NaBiMo1.5W0.5O8 (E_g = 3.13 eV) is a wide-gap material.

RhMo is a metal (E_g = 0 eV).

With a band gap of around 4.2 eV, CsLiMoO4 is a wide-gap material.

FeZnMo3O8's band gap is 1.2 eV.